Values from experiment

As measured, AgAu (Fm-3m) is found to have an elastic constant C44 of 51 GPa.
Ca3TaGa3(SiO7)2 (P321, 4.2 K) was studied experimentally, and its elastic constant C44 equals 39 GPa.
As measured, H2 (P63/mmc, 13.2 K) is found to have an elastic constant C44 of 0.1 GPa.
Pd (Fm-3m, 0 K) was studied experimentally, and its elastic constant C44 equals 71 GPa.